Going from Cd₂NF to Ba₂Cd(BO₂)₆, the bandgap rises from 2.48 eV to 4.59 eV.

The accepted value for the bandgap of Zn0.07Cd0.93S is 2.5 eV.

Another example is Cd0.277Hg0.723Te, with a bandgap of around 0.2 eV.